- K2Hg3S3O10 (Pnma, 298 K): unit cell (lab-measured) a = 7.35 Å, b = 20.73 Å, c = 7.78 Å, 16.5 Å³ per atom
- ZnH6C4SN (Cmc21, 293 K): unit cell (lab-measured) a = 24.78 Å, b = 6.61 Å, c = 6.22 Å, 9.8 Å³ per atom
- SrFe0.95Cr0.05O2.75 (Pm-3m): unit cell (lab-measured) a = 3.88 Å
- Zr0.854Hf0.146SiO4 (I41/amd): unit cell (lab-measured) c = 5.98 Å
- LiCa0.94Sr0.06Eu0.01MgSiN3 (C2/m, 293 K): unit cell (lab-measured) a = 5.57 Å, b = 9.84 Å, c = 6.02 Å
- Sr0.78Ca0.22Co2Ge2 (I4/mmm): unit cell (lab-measured) a = 4.06 Å, c = 10.58 Å
- NdZnPb (P63/mmc, powder): unit cell (lab-measured) a = 4.6 Å, c = 16.41 Å
- Re0.70W0.30B2 (P63/mmc): unit cell (lab-measured) a = 2.9 Å, c = 7.56 Å
- Al2Cu0.02Zn0.98O4 (Fd-3m, nanostructure): unit cell (lab-measured) a = 8.08 Å
- InS (Pnnm, orthorhombic, 275 K): unit cell (lab-measured) a = 4.45 Å, b = 10.65 Å, c = 3.95 Å
- BaEr2S4 (Pnma, 100 K): unit cell (lab-measured) a = 12.15 Å, b = 3.99 Å, c = 14.38 Å, 24.9 Å³ per atom
- Mg5Si2O8F2 (P21/c, 296 K): unit cell (lab-measured) 10.3 Å³ per atom
- Li5ReO6 (C2/m): unit cell (lab-measured) a = 5.07 Å, b = 8.73 Å, c = 5.03 Å
- LiH5C4O6 (P21, 120 K): unit cell (lab-measured) 9.4 Å³ per atom
- C11H6Cl (P21/c, 293 K): unit cell (lab-measured) 10.5 Å³ per atom
- C7H6ClNS (P-1, 294 K): unit cell (lab-measured) 11.9 Å³ per atom
- Ti2CdC (P63/mmc): unit cell (lab-measured) a = 3.1 Å, c = 14.41 Å
- EuCuO2 (R-3m, powder): unit cell (lab-measured) a = 3.63 Å, c = 17.07 Å
- Nb2AlC (P63/mmc, powder): unit cell (lab-measured) c = 13.88 Å
- Ta3O7F (Cmmm): unit cell (lab-measured) a = 6.48 Å, b = 10.5 Å, c = 3.91 Å
- Ni0.6Co1.4B (I4/mcm, nanostructure, 293 K): unit cell (lab-measured) a = 5.01 Å, c = 4.21 Å
- Mn2FeNbO6 (R3c, 298 K): unit cell (lab-measured) a = 5.27 Å, c = 13.93 Å
- Ti0.81Mg0.19N (Fm-3m, film): unit cell (lab-measured) a = 4.24 Å
- Cs3AgAs4Se8 (C2/c): unit cell (lab-measured) 32.5 Å³ per atom